For BiI3, the bandgap is around 1.7 eV.

For GeI2, the bandgap is 2.59 eV.

LaI2 is a metal (E_g = 0 eV).

Tl6SI4 has a bandgap of 2.04 eV.